Band gap
- CeRh3C: 0 eV
- Na2HC3N3O3: 5.06 eV
- tungsten carbide: 0 eV
- C10H4N4S4: 2.61 eV